The band gap is 1.7 eV for Cu2PbO2, 3.09 eV for Ba3Sc2Cu2Se2O5, 3.8 eV for K2SrTa2O7 and 5.0 eV for YbAlO3.